Energy gap
- Zn(OH)F: 3.6 eV
- Cd0.37Zn0.63Se: 2.23 eV